The conduction band of Li₂CdSnS₄ lies about 3.26 eV above its valence band. SrCdSnS₄ has a 2.05 eV band gap. CuAgZnSnS₄ is characterized by a band gap of around 1.4 eV. Take the band gap of KGaSnS₄ to be 2.1 eV. What is the band gap of BaHgSnS₄? It is around 2.77 eV. The band gap of SnTaS₂ is 0 eV, as it is metallic. The band gap in SnSe0.67S0.3I0.03 amounts to around 0.97 eV. What is the band gap of Cs2SnCl2.35Br3.65? It is approximately 3.4 eV. The band gap is 1.5 eV in Ti(SnO₂)₂, against 0.93 eV in Cu₂Sn₃S₇.